The energy gap is 1.34 eV for LiCu₃TiTe₄ and 2.0 eV for LiEuAsS₃.